Table 9. Band gap of some solids
Material	Eg (eV)
Y4O4Se2.83	1.28
Sr2Mg(BO3)2	7.21
MgMoO4	4.97
Sr2MgMoO6	2.7
MnCr2O4	2.5
Ag2CrO4	1.8
Tl2Mn2O7	1.6
Sr2TiO3F2	3.36
CsAl0.33W1.67O6	3.5
BaCrO4	2.63